| Material | Band gap (eV) |
|---|---|
| SnZr0.58Ti0.42Se3 | 0.78 |
| Na₂Ti₆O₁₃ | 3.5 |